Another example is Sr₅Ta₄O₁₅, with a band gap of 4.75 eV. How wide is the band gap in TaCuS₃? It's approximately 1.24 eV. For RbNdTa₂O₇, E_g = 4.54 eV. It takes 3.22 eV to lift an electron across the band gap of CoTa₂O₆.